Measured properties

Researchers measured Ge0.94Sn0.06 (Fd-3m, 300 K) and found that its highest zone-centre phonon is 296.3 cm⁻¹. Researchers measured Fe(HO)2 (P-3m1, powder, 295 K) and found that its highest zone-centre phonon is 3624 cm⁻¹. Researchers measured Gd2O3 (Ia-3, powder) and found that its highest zone-centre phonon is 569 cm⁻¹. When Nb3Sb (Pm-3n, 33 K) is measured, the highest zone-centre phonon is 264.6 cm⁻¹. When MgNb2O6 (Pbcn, powder) is measured, the highest zone-centre phonon is 906.8 cm⁻¹. Researchers measured Fe3O4 (Fd-3m, cubic inverse spinel) and found that its highest zone-centre phonon is 668 cm⁻¹. Researchers measured Rb2O2 (Immm, powder) and found that its highest zone-centre phonon is 782 cm⁻¹. Researchers measured CuAg(SO4)2 (P21/c, powder) and found that its highest zone-centre phonon is 1196 cm⁻¹. When FeS2 (Pa-3, pyrite, cubic, 300 K) is measured, the highest zone-centre phonon is 430 cm⁻¹. Researchers measured Si0.877Ge0.123 (Fd-3m, diamond cubic random alloy) and found that its highest zone-centre phonon is 511.1 cm⁻¹. When MgCO3 (R-3c) is measured, the highest zone-centre phonon is 1446 cm⁻¹. When K2TeS3 (P21/c) is measured, the highest zone-centre phonon is 371 cm⁻¹. When Cu0.3Co2.7O4 (Fd-3m, powder, spinel) is measured, the highest zone-centre phonon is 682 cm⁻¹. When RhSeCl (P63mc, 295 K) is measured, the highest zone-centre phonon is 299 cm⁻¹. When KF (Fm-3m, film) is measured, the highest zone-centre phonon is 191 cm⁻¹. When NaV2O5 (Pmmn) is measured, the highest zone-centre phonon is 969 cm⁻¹. Researchers measured KNiF3 (Pm-3m) and found that its highest zone-centre phonon is 447.5 cm⁻¹. Researchers measured Co2NiS4 (Fd-3m, nanostructure) and found that its highest zone-centre phonon is 373 cm⁻¹. When CuSO4 (Pnma, powder) is measured, the highest zone-centre phonon is 1195 cm⁻¹. When Cs2NaInCl6 (Fm-3m) is measured, the highest zone-centre phonon is 294.6 cm⁻¹. When FeF2 (P42/mnm) is measured, the highest zone-centre phonon is 496 cm⁻¹. When C9H4Cl3IO (P-1) is measured, the highest zone-centre phonon is 3100 cm⁻¹. When InP (F-43m, zinc blende (B3)) is measured, the highest zone-centre phonon is 306.9 cm⁻¹. When AlCuS2 (I-42d, 300 K) is measured, the highest zone-centre phonon is 446 cm⁻¹. Researchers measured GaTe (C2/m, monoclinic layered, 300 K) and found that its highest zone-centre phonon is 283 cm⁻¹. Researchers measured Mg0.956Fe2.044O4 (Fd-3m) and found that its highest zone-centre phonon is 707 cm⁻¹. When C18H12 (C2/c, polycrystal) is measured, the highest zone-centre phonon is 3096 cm⁻¹. When Cs2TeCl6 (Fm-3m, powder) is measured, the highest zone-centre phonon is 286 cm⁻¹. When Pb0.66Sn0.34Se (Fm-3m, 300 K) is measured, the highest zone-centre phonon is 37 cm⁻¹. When S (Fddd, the highest of the modes with A_g symmetry, below 20 K, by vibrational spectroscopy) is measured, the highest zone-centre phonon is 477 cm⁻¹. Researchers measured TiO2 (I41/amd, film, anatase) and found that its highest zone-centre phonon is 633 cm⁻¹. When BN (P63/mmc, hexagonal, AA' stacking) is measured, the highest zone-centre phonon is 1367 cm⁻¹.